| Compound | Bandgap (eV) |
|---|---|
| SnS0.8Se1.2 | 1.53 |
| PtS | 0.64 |
| In6S7 | 0.64 |
| Ba2SnS3F2 | 3.21 |